{"formula": "UIr (P21/c, 4 K): Slope of the ferromagnetic saturation moment per U atom with uniaxial pressure along [010], dMs/dp, at 4 K and 1 T along the easy axis, in the zero-stress limit. Positive pressure is compressive, so the moment falls under compression and rises under tension along [010]", "source": "experimental", "value [1e-3 muB/kbar]": -3.3}